The band gap of CeSb is 0 eV, as it is metallic.

Another example is NaSbO3, with a band gap of 3.6 eV.

Take the band gap of K3Sb (α) to be 1.1 eV.

Another example is Sb2Se3, with a band gap of 1.2 eV.

CeAgSb2 is a metal, with no band gap.

RbV3Sb5 is a metal ($E_g$ = 0 eV).

For SrOs4Sb12, the band gap is zero.

PtSb2 is characterized by a band gap of approximately 0.1 eV.

For HoNiSb, $E_g$ = 0.15 eV.

SbTa3 is a metallic conductor, and has no band gap.